The band gap is 3.52 eV for Sr2ZnSn2OS6, 0.63 eV for SrAlSiH, 3.5 eV for Sr2Co(BO3)2, 0.93 eV for SrGa2Te4, 4.18 eV for strontium metaniobate (SrNb2O6), 0 eV for SrAuSi3, 0.22 eV for SrPd3O4, 3.1 eV for SrCuSF, 7.5 eV for strontium chloride (SrCl2) and 3.3 eV for Sr0.95Ti0.995Cu0.005O3.